Values from experiment

[measured] Fe0.971Ni0.029 (Im-3m): shear modulus = 80 GPa
[measured] Ti (P63/mmc): shear modulus = 46 GPa
[measured] TiCo (Pm-3m): shear modulus = 54 GPa
[measured] LaAlNi4 (P6/mmm, 0 K): shear modulus = 57 GPa
[measured] Nd2Zr2O7 (Fd-3m, powder): shear modulus = 86 GPa
[measured] ZrSiO4 (I41/amd, 295 K): shear modulus = 109 GPa
[measured] Ti0.89Mo0.11 (Im-3m, beta (bcc solid solution)): shear modulus = 40 GPa